Values from experiment

composition & method & unit cell \\
\hline
Cs13Nb2In6As10 (P-1, 293 K) & experiment & 36.84 Å³ per atom \\
NaCeP2H2CO7 (P21/c, 100 K) & experiment & 12.36 Å³ per atom \\